Table 5. Gap of some solids
Material	Eg (eV)
K2Sn2S8	2.16
Rb3Cu8S6	0
Li2NiSn3S8	1.35
Zn3(PS4)2	3.3